Some typical values of the forbidden gap are 2.52 eV for Hg4BiS2Cl5, 1.48 eV for Ir6In32S21, 1.44 eV for RbCuZrS3, 3.75 eV for Li2SrGeS4, 2.05 eV for Tl2Hg3S4 and 2.41 eV for Cu0.59Ga0.575Ge0.42S2.